The forbidden gap in CaSiN2 (orthorhombic) amounts to 4.16 eV. CaMg2N2 has a forbidden gap of 3.2 eV. Ca2GdSbO6 is a wide-gap material whose forbidden gap is 4.7 eV. What is the forbidden gap of Ca2V2O7? It is 2.67 eV. CaTa2O6 is characterized by a forbidden gap of 4.0 eV. The valence and conduction bands of CaTe are separated by about 4.1 eV.